How wide is the forbidden gap in iron diarsenide (FeAs₂)? It's about 0.2 eV. B₁₂As₂ has a forbidden gap of 3.47 eV. Arsenic (As) is characterized by a forbidden gap of 0.3 eV. The forbidden gap in In0.93Ga0.07As amounts to approximately 0.48 eV.